Laboratory data

When La4MnS6O (P63mc, 153 K) is measured, the unit cell is a = 9.477 Å, c = 6.825 Å.

Researchers measured GdGaO3 (Pnma, 295 K) and found that its unit cell is c = 5.322 Å.

When LiMoPO6 (P21/c, 293 K) is measured, the unit cell is 12.47 Å³ per atom.

Researchers measured Zr0.36Hf0.64NiSn (F-43m) and found that its unit cell is a = 6.098 Å.